## Li6CoO4 (P42/nmc, roughly, on the first plateau, where cobalt is oxidised, by galvanostatic charging at 40 mA/g, on a powder, for Li)
Experimental results
electrode voltage: 3.3 V